The band gap of Hg2Ta2O7 (1.8 eV) is narrower than that of CsTaWO6 (3.5 eV). Mn4Ta2O9 is a wide-gap material with a band gap of 3.5 eV. What is the band gap of TaPdTe5? It has none, as it is a metal. What is the band gap of PbTa4O11? It is 3.8 eV. MgTa2O6 has a 4.28 eV band gap. TaS3 exhibits a band gap of 0.14 eV. The conduction band of CaTaO2N lies around 2.4 eV above its valence band. The valence and conduction bands of SrTaO2N are separated by around 2.1 eV. LaTaON2 is known to have a band gap of approximately 2.0 eV.